Band-gap energy
- SrNi₂As₂: 0 eV
- NaSnAs: 0.65 eV
- As: 0.3 eV
- ZnSiAs₂: 1.7 eV
- IrAs₂: 1.0 eV
- BaZn₂As₂: 0.23 eV